Some typical values of the band gap are 2.6 eV for silver monobromide (AgBr), 1.43 eV for AgMnO₂, 0 eV for AgIn₂ and 1.0 eV for Ag₂S (monoclinic).